EuErCuS₃
Band-gap energy: 1.93 eV

Cu0.59Ga0.575Ge0.42S2
Band-gap energy: 2.41 eV

Cu0.55Ag0.4InTe2
Band-gap energy: 0.89 eV

SrCuSF
Band-gap energy: 3.1 eV

CuBaSiTe₃
Band-gap energy: 1.65 eV

CuScO₂
Band-gap energy: 3.5 eV